Experimental results

compound & method & gap (negative if inverted) [eV] \\
\hline
PbS (Fm-3m, at 4.2 K, by infrared absorption, on a natural sample) & experiment & 0.289 \\